Table 3. Band gap of some solids
Material	Eg (eV)
Zn0.9Mn0.1Ga2Se4	2.34
BaCu2Ge0.3Sn0.7Se4	1.57
Li2MgSnSe4	2.62
Cu3NbS3.2Se0.8	2.43
niobium diselenide	0
manganese(II) selenide	2.5